Measured properties

compound	value (experimental) [K]
Fe (Im-3m): Curie temperature of bcc Fe: ferromagnetic order below it, with no internal hyperfine field seen in the paramagnetic state above	1043
CuGeO3 (Pmma): Neel temperature (long-range antiferromagnetic order on the undimerized lattice) of CuGeO3 with 4% of the Cu replaced by Mg	4.3
CuGeO3 (Pmma): Approximate Néel temperature of the antiferromagnetic order induced in CuGeO3 by replacing 2.0% of the Cu (not Ge) with Zn	4
KTaO3 (Pm-3m): Coefficient A in the empirical law T = A x^(2/3) for the temperature at which the Li dipoles of K1-xLixTaO3 freeze (dipolar glass for x below 0.022, cooperative polar order above), applied for x from 0.011 to 0.05	535
RbAlF4 (P4/mbm): Temperature of the continuous (second-order) ferroelastic transition of RbAlF4 from tetragonal P4/mbm (stable above) to its orthorhombic low-temperature phase (stable below)	282.1
MnAs (Pnma, film): Temperature of the second-order structural transition from orthorhombic (Pnma) to hexagonal paramagnetic MnAs in a film under in-plane tensile thermal-mismatch strain (unequal along the two axes) in the Pnma (001) plane. Unstrained bulk transforms at 398 K, so tension lowers the transition	372.2
Mn2AlB2 (Cmmm): Upper Curie temperature (a ferromagnetic component appears on cooling the antiferromagnet) with 64% of the Mn replaced by Fe	150
FeRh (Pm-3m, film): Antiferromagnetic-to-ferromagnetic transition temperature (zero field, ±10 K) of a (001) film under in-plane biaxial tension (a = 3.005 A, c/a = 0.985 in the antiferromagnetic phase); lower than the 380 K of a film under compression (c/a = 1.008)	340
Cu4O3 (I41/amd): Néel temperature (long-range antiferromagnetic order) of Ag-free Cu4O3, the x = 0 reference for replacing Cu by Ag; the same source gives 65 K for Ag2Cu2O3 (x = 0.5)	40
GdB6 (Pm-3m): Curie-Weiss temperature (negative means antiferromagnetic exchange) of unsubstituted GdB6, the x = 0 reference for Gd1-xLaxB6; it becomes -46 K when x = 0.27 of the Gd is replaced by La	-66
NaFeO2 (R-3m, powder): temperature below which the incommensurate antiferromagnetic order gives way to the commensurate collinear antiferromagnetic ground state	5
FeSn2 (I4/mcm, powder): Néel temperature, below which paramagnetic FeSn2 orders antiferromagnetically (nearest Fe neighbours, along c, parallel; second and third Fe neighbours antiparallel)	384